Measured properties

- Ta2VO6 (P42/mnm, give or take 1): Néel temperature (experimental) 21 K
- GdPdSb (P63mc, by magnetic susceptibility and resistivity): Néel temperature (experimental) 15.5 K
- CeSi2Ag2 (I4/mmm, by resistivity, on a single crystal): Néel temperature (experimental) 8.6 K
- YbBiPt (F-43m): Néel temperature (experimental) 0.4 K
- FeP (Pnma, from a kink in the resistivity, on a single crystal): Néel temperature (experimental) 120 K
- Sr2NiTeO6 (C2/m, from the maximum of the susceptibility, on a nanocrystalline powder): Néel temperature (experimental) 35 K
- LaErO3 (Pnma, by neutron diffraction, on a powder): Néel temperature (experimental) 2.4 K
- Ce2NiGa12 (P4/nbm, of the Ce moments, by magnetic susceptibility, on a single crystal, for Ce): Néel temperature (experimental) 10 K
- RbVBr3 (P63cm, by susceptibility and torque measurements): Néel temperature (experimental) 28 K
- Ce2Sb (I4/mmm, roughly, by resistivity, on a single crystal): Néel temperature (experimental) 8.2 K
- NdZn (Pm-3m, by neutron diffraction, on a single crystal): Néel temperature (experimental) 70 K
- Cr2WO6 (P42/mnm, from the specific heat, on a polycrystal): Néel temperature (experimental) 44.9 K